LaPt2
Forbidden gap: 0 eV

lanthanum fluoride
Forbidden gap: 9.7 eV

LaIrGe3
Forbidden gap: 0 eV

Fe2Ge2La
Forbidden gap: 0 eV

KLaGeS4
Forbidden gap: 3.4 eV

LaBiFe2O6
Forbidden gap: 2.17 eV